Bandgap
- ThTc₂: 0 eV
- ScTc₂: 0 eV
- Tc₃Mo: 0 eV
- Mo0.5Tc0.5: 0 eV